Reported measurements

[measured] ThHg2 (P63/mmc): unit cell = a = 4.82 Å, c = 7.49 Å, 25.12 Å³ per atom
[measured] AgH4C2S2N3 (P21/c): unit cell = a = 4.02 Å
[measured] K2PdF6 (P-3m1): unit cell = a = 5.717 Å, c = 4.667 Å, 14.68 Å³ per atom
[measured] TiSiNi (Pnma): unit cell = a = 6.148 Å, b = 3.67 Å, c = 7.017 Å, 13.19 Å³ per atom
[measured] BaP2H4O4 (Ccce, 296 K): unit cell = a = 6.239 Å, b = 15.584 Å, c = 6.173 Å, 13.64 Å³ per atom
[measured] TeO2 (Pbca): unit cell = a = 5.464 Å, b = 5.607 Å, c = 12.035 Å, 15.36 Å³ per atom
[measured] Sm1.5Gd1.5S4 (I-43d, 295 K): unit cell = a = 8.512 Å
[measured] Ag3PO4 (P-43n): unit cell = a = 5.995 Å, 13.47 Å³ per atom
[measured] Bi2Rh3S2 (C2/m, parkerite-type monoclinic, room-temperature phase, 293 K): unit cell = a = 11.291 Å, b = 8.378 Å, c = 7.942 Å
[measured] NaC (Immm, powder): unit cell = c = 6.401 Å
[measured] CrSi2 (P6222): unit cell = a = 4.422 Å, c = 6.351 Å, 11.95 Å³ per atom
[measured] Ba3Dy2P4S16 (Pbcn, 293 K): unit cell = a = 19.112 Å, b = 10.265 Å, c = 12.602 Å, 24.72 Å³ per atom
[measured] C42H24N16O2 (P-1, 200 K): unit cell = a = 7.001 Å, b = 11.197 Å, c = 11.545 Å
[measured] AlMo4S8 (R3m): unit cell = a = 6.889 Å, c = 16.731 Å, 17.63 Å³ per atom
[measured] C4H4Br (P21/c, 297 K): unit cell = 12.01 Å³ per atom
[measured] CrSBr (Pmmn, 15 K): unit cell = a = 3.513 Å, b = 4.746 Å, c = 7.917 Å
[measured] Li0.01Ni0.99O (Fm-3m): unit cell = a = 4.178 Å
[measured] ScC6O6 (R-3c, 296 K): unit cell = a = 15.243 Å, c = 20.579 Å, 13.27 Å³ per atom
[measured] Mg3Al2Si3O12 (Ia-3d, 300 K): unit cell = a = 11.454 Å, 9.39 Å³ per atom
[measured] DyFeWO6 (Pna21, powder, polar orthorhombic, ordered Fe/W, Pna2_1 setting, 300 K): unit cell = a = 10.98 Å, b = 5.188 Å, c = 7.348 Å
[measured] NaYSe2O6 (Pna21): unit cell = a = 12.765 Å, b = 8.525 Å, c = 5.397 Å, 14.68 Å³ per atom
[measured] TmHg (Pm-3m): unit cell = a = 3.632 Å, 23.96 Å³ per atom
[measured] Sr2TaInO6 (Fm-3m): unit cell = a = 8.212 Å, 13.84 Å³ per atom
[measured] MgSiP2 (I-42d): unit cell = a = 5.721 Å, c = 10.095 Å, 20.65 Å³ per atom